compound & method & unit cell \\
\hline
W2CoB2 (Immm) & experiment & c = 7.08 Å \\
RbI (Fm-3m) & experiment & a = 7.34 Å, 49.5 Å³ per atom \\
CaH2C6SO4 (Pbcm, 293 K) & experiment & a = 5.33 Å, b = 6.9 Å, c = 18.14 Å, 11.9 Å³ per atom \\
RuBr3 (Pmmn, 293 K) & experiment & a = 5.87 Å, b = 11.26 Å, c = 6.5 Å \\